For titanium aluminide (TiAl), the gap is zero.

Samarium dititanate (Sm2Ti2O7) has a 3.5 eV gap.

The gap in Sr3Ti2O7 amounts to around 3.2 eV.

PbHg3Ti4O12 is a semiconductor whose gap is 2.12 eV.